The band gap in SnSe0.67S0.3I0.03 amounts to about 0.97 eV.

It takes 2.16 eV to lift an electron across the band gap of Cs₂CdSn₃Se₈.

Si0.068Ge0.916Sn0.016 is known to have a band gap of 0.71 eV.

The conduction band of Cs₂ZnSn₃Se₈ lies 2.12 eV above its valence band.

The band gap of Pd₂SnTm is 0 eV, as it is metallic.

Another example is SnB₂O₃F₂, with a band gap of 5.1 eV.

What is the band gap of Cu₂BaSnSeS₃? It is about 1.8 eV.

E_g(Na₄SnSe₄) = 2.17 eV.

The band gap in Cs₂SnI₂Cl₂ amounts to about 2.62 eV.

What is the band gap of CeNi₂Sn₂? It has none, as it is a metal.